Sr2ScO3F is an insulator. Its band gap is approximately 5.38 eV. LaS0.108Se0.892F is a semiconductor whose band gap is 2.23 eV. The band gap of calcium difluoride is 12.0 eV. The conduction band of Sn3PO4F3 lies 4.31 eV above its valence band. Take the band gap of BaAlBO3F2 to be 7.52 eV. What is the band gap of zinc hydroxyfluoride (Zn(OH)F)? It is around 3.6 eV.